The band gap of Ca3Ir4Sn13 is 0 eV, as it is metallic. Sodium iridate (Na2IrO3) is a narrow-gap material with a band gap of about 0.42 eV. LaIrGe3 is a metal, with no band gap. The band gap of Ir2Y is 0 eV, as it is metallic. Ce2IrIn8 is a metal, with no band gap. Bi2Ir has a band gap of 0 eV. It is a metal. In0.7Ga0.3As possesses a band gap of 0.58 eV. In3Sn has no band gap: it is a metal. Another example is Ba3ScInO5Cu2S2, with a band gap of 2.41 eV. CePt2In7 is metallic, so its band gap is 0 eV.